The energy gap of V₃Pd is 0 eV, as it is metallic. SrPd₂Bi₂ is metallic, so its energy gap is 0 eV. YbPd₂Si₂ is a metallic conductor, and has no energy gap. How wide is the energy gap in PdSe₂? It's around 0.4 eV. CaPd₂P₂ has an energy gap of 0 eV. It is a metal. AsPd₂ is a metal, with no energy gap. Pd₂SnU₂ is a metal ($E_g$ = 0 eV). SrPd₂Sb₂ is a metal, with no energy gap. CePd₂In is a metal ($E_g$ = 0 eV). SrPd₃O₄ is a narrow-gap material with an energy gap of approximately 0.22 eV.